Table 2. Gap of some solids
Material	Eg (eV)
Gd4O4Se3	1.46
GeS0.79Se0.21	1.49
Ga0.6In1.4Se3	2.09
iridium(IV) selenide	1.0